The accepted value for the band gap of lead chloride is 4.88 eV.

CsSnCl1.5Br1.5 has a 2.26 eV band gap.

SrBiClO2 possesses a band gap of around 3.5 eV.

Lithium chloride (LiCl) has a wider band gap (9.4 eV) than CsSnBrCl2 (2.42 eV).

CuTeCl exhibits a band gap of approximately 1.4 eV.